Values from experiment

## Mo3N2Cl11 (Pca21)
Measured results
unit cell: a = 12.56 Å, b = 10.019 Å, c = 13.301 Å, 26.15 Å³ per atom

## Eu8C4I9N7 (P3m1, 293 K)
Measured results
unit cell: a = 10.613 Å, c = 7.783 Å, 27.12 Å³ per atom

## ScGeAu (P63mc)
Measured results
unit cell: a = 4.308 Å, c = 6.846 Å, 18.34 Å³ per atom

## BaCr2PO13 (P-1)
Measured results
unit cell: 17.18 Å³ per atom

## WC (P-6m2, powder)
Measured results
unit cell: a = 2.905 Å, c = 2.838 Å

## DyOs4P12 (Im-3, powder)
Measured results
unit cell: a = 8.06 Å

## V2Cu3PbCl2O8 (Ibam)
Measured results
unit cell: a = 9.005 Å, b = 11.046 Å, c = 9.349 Å, 14.53 Å³ per atom

## Eu0.813Ba0.187O (Fm-3m, rock salt)
Measured results
unit cell: a = 5.218 Å

## BaH9IO5 (P-1)
Measured results
unit cell: 12.29 Å³ per atom

## V2Co2Se2O11 (P21/m, 292 K)
Measured results
unit cell: 13.02 Å³ per atom

## RbZnVF6 (Pnma, 298 K)
Measured results
unit cell: c = 10.134 Å

## Co0.06Fe0.94Si (P213)
Measured results
unit cell: a = 4.483 Å

## C4H4O (P-1, 100 K)
Measured results
unit cell: 9.41 Å³ per atom

## K2V2C2O13NH7 (P-1, 303 K)
Measured results
unit cell: 11.30 Å³ per atom

## La2MgTi0.998Mn0.002O6 (P21/c)
Measured results
unit cell: a = 5.558 Å, b = 5.559 Å

## Li(SiRh)2 (P4/mbm)
Measured results
unit cell: a = 6.981 Å, c = 2.746 Å

## KNdTe2 (R-3m)
Measured results
unit cell: a = 4.578 Å

## TiO2 (P42/mnm, rutile)
Measured results
unit cell: a = 4.594 Å, c = 2.959 Å

## HoNiAl4Ge2 (R-3m, polycrystal)
Measured results
unit cell: a = 4.075 Å, c = 30.744 Å

## TaSn2 (Fddd)
Measured results
unit cell: a = 5.628 Å, b = 9.801 Å, c = 19.177 Å, 22.04 Å³ per atom

## LaTaO4 (Cmc21)
Measured results
unit cell: a = 3.948 Å, b = 14.688 Å, c = 5.679 Å, 13.72 Å³ per atom

## K3TaS4 (Pnma, 293 K)
Measured results
unit cell: a = 9.315 Å, b = 10.849 Å, c = 9.407 Å, 29.71 Å³ per atom

## CsSnBr2Cl (Pm-3m)
Measured results
unit cell: a = 5.735 Å

## Gd3GaO6 (Cmc21)
Measured results
unit cell: a = 8.991 Å, b = 11.28 Å, c = 5.48 Å, 13.89 Å³ per atom

## BaNd2Mo4O16 (C2/c)
Measured results
unit cell: 14.38 Å³ per atom

## SiO2 (P43212, powder, 298 K)
Measured results
unit cell: a = 7.462 Å, c = 8.596 Å

## Ti0.98Nb0.02O2 (P42/mnm)
Measured results
unit cell: a = 4.598 Å, c = 2.96 Å

## Mg0.5Cu0.5Ti2O5 (Cmcm)
Measured results
unit cell: a = 3.75 Å, b = 9.756 Å, c = 9.977 Å

## Ta3B4 (Immm)
Measured results
unit cell: c = 13.994 Å

## DyTaO4 (C2/c)
Measured results
unit cell: b = 10.97 Å

## AgSb(S8F3)2 (C2/c)
Measured results
unit cell: a = 17.535 Å, b = 7.846 Å, c = 15.675 Å

## Rb2Pt3S4 (Fmmm)
Measured results
unit cell: a = 6.39 Å, b = 10.84 Å, c = 13.3 Å